Reported measurements

composition & method & linear thermal expansion coefficient [10⁻⁶/K] \\
\hline
Na2O2 (P-62m, powder, along c, 295 to 673 K) & experiment & 28.9 \\
BaWO4 (I41/a, in the basal plane, 298.15 to 573.15 K) & experiment & 5.1 \\